CoGeY is a metal, with no band gap.

Ba2YInTe5 is a semiconductor. Its band gap is around 1.36 eV.

Rh3Y has no band gap: it is a metal.

How wide is the band gap in Cs2LiYCl6? It's 7.5 eV.

Pt3Y7 is a metallic conductor, and has no band gap.

What is the band gap of YB2? It has none, as it is a metal.